The band gap is 0 eV for CrFeAs, 1.83 eV for CaFeSeO (Pnma), 2.06 eV for strontium iron niobate (Sr₂FeNbO₆), 0 eV for iron monoboride (FeB), 0.35 eV for FeGa2.466Al0.534, 3.2 eV for BaZr0.92Fe0.08O3, 0.3 eV for BaFe1.79Se3, 2.1 eV for ytterbium ferrite, 0 eV for Fe₃Sc₂Si₅ and 2.5 eV for Fe₁₀Ti₁₀O₃₅.